Table 9. Energy gap of some solids
Material	E_g (eV)
BaMn2Sb2	0.41
Mn0.47Zn0.53SiN2	3.8
Ba2MnO2Ag1.86Se2	1.18
Lu2NiMnO6	1.56